E_g(C₁₈H₁₄N₂O₂S₂) = 2.46 eV. For Ba1.724H2.447Cl, the bandgap is 3.1 eV. The bandgap of C₁₀H₄N₄S₄ is around 2.61 eV. How wide is the bandgap in C₂₆H₁₆? It's approximately 1.4 eV.